The accepted value for the band gap of Hg3Se2Br2 is around 2.22 eV. Take the band gap of CuAlBr2Cl2 to be about 4.39 eV.